Band gap
- Ca2Pb: 0.46 eV
- Pb0.9Cd0.1I2: 2.4 eV
- PbSe0.5Te0.5: 0.3 eV
- Pb3Na: 0 eV
- Pb19As26S58: 1.59 eV
- PbSnF4: 3.5 eV
- Y2PdGe3: 0 eV
- As3Pd5: 0 eV
- Pd3Sn2: 0 eV
- PdSb2: 0 eV